| composition | value [%], experimental |
|---|---|
| InSe (R3m, 3-layer polytype): Relative change of the direct band gap, ΔEg/Eg, on going from ambient pressure to 4 GPa of hydrostatic pressure (positive: the gap widens overall, after a small initial decrease below 1 GPa) | 13 |